The band gap is 2.91 eV for C20H6F12N2S2, 0 eV for Ti2AlN, 2.74 eV for C24H26N2O2S2, 1.6 eV for LuN, 3.54 eV for CaMg2AlN3, 3.5 eV for MnSiN2, 3.2 eV for CaMg2N2, 1.75 eV for Cu3N, 3.54 eV for Li0.8Zn0.2Ge1.8Ga0.2N3 and 1.9 eV for LaTaO2N.